The valence and conduction bands of NaInSnS4 are separated by approximately 2.4 eV. The accepted value for the band gap of Bi2Te1.5S1.5 is around 0.2 eV. For CaFeOS, the band gap is 1.43 eV. The conduction band of AsSBr lies about 2.5 eV above its valence band.